Reported measurements

Cd(CN)2 (Pn-3m, powder, 250 to 300 K) | experimental | linear thermal expansion coefficient -20 10⁻⁶/K
C10H6Cl2N2O4 (P-1, powder, 250 to 300 K) | experimental | linear thermal expansion coefficient 82 10⁻⁶/K
ZnCu2SnSe4 (I-4, powder, 300 to 773 K) | experimental | linear thermal expansion coefficient 11 10⁻⁶/K
BaCO3 (Pnma, powder, 298 to 1067 K) | experimental | linear thermal expansion coefficient 23 10⁻⁶/K
SnO2 (P42/mnm, in the basal plane, 295 K) | experimental | linear thermal expansion coefficient 4 10⁻⁶/K
Mg(HO)2 (P-3m1, powder, 295 K) | experimental | linear thermal expansion coefficient 22 10⁻⁶/K
Mo0.751V0.249 (Im-3m, 293 to 1073 K) | experimental | linear thermal expansion coefficient 6.6 10⁻⁶/K
Sr2TaAlO6 (Fm-3m, 300 K) | experimental | linear thermal expansion coefficient 9.7 10⁻⁶/K
TaB1.92 (P6/mmm, in the basal plane, 300 K) | experimental | linear thermal expansion coefficient 5.5 10⁻⁶/K
MgSiO3 (Pbca, along b, 293 K) | experimental | linear thermal expansion coefficient 5.5 10⁻⁶/K
CaSO4 (Cmcm, powder, 295 K) | experimental | linear thermal expansion coefficient 12 10⁻⁶/K
Mo0.746V0.254 (Im-3m, 310 to 1273 K) | experimental | linear thermal expansion coefficient 6.9 10⁻⁶/K
Ni2Si (Pnma, powder, along c, 295 to 1173 K) | experimental | linear thermal expansion coefficient 18 10⁻⁶/K
Mo (Im-3m, polycrystal, 298 to 373 K) | experimental | linear thermal expansion coefficient 5 10⁻⁶/K